Some typical values of the band-gap energy are 2.36 eV for Na2ZnGe2Se6, 2.89 eV for NaInS1.5Se0.5, 3.29 eV for Na2Ga2GeS6, 2.3 eV for NaFe(WO4)2, 5.06 eV for Na3C3N3O3, 3.46 eV for Na0.5Bi2.5Nb2O9, 1.3 eV for NaHfCuSe3, 0.82 eV for NaSb, 2.25 eV for NaCu2O2 and 4.95 eV for NaH3(SeO3)2.